Na₃Sn₂ClF₆ has a 3.88 eV band gap. Cs₂Tl₂Cl₆ is characterized by a band gap of approximately 2.5 eV. The band gap in Pb₂VO₂(SeO₃)₂Cl amounts to 2.41 eV. The valence and conduction bands of chromic chloride are separated by 3.0 eV. How wide is the band gap in caesium magnesium chloride (CsMgCl₃)? It's 8.5 eV. It takes 1.9 eV to lift an electron across the band gap of iron(III) oxychloride.